| Crystal | Eg (eV) |
|---|---|
| MoAs2 | 0 |
| Na0.35K0.65AsSe2 | 2.01 |
| BaPd2As2 | 0 |
| CoAs | 0 |
| Tl3AsS4 | 1.8 |
| CaKFe4As4 | 0 |
| PdPAs | 0.45 |
| In3As2P | 0.7 |
| Hg3AsS4Cl | 2.41 |
| SiAs | 1.45 |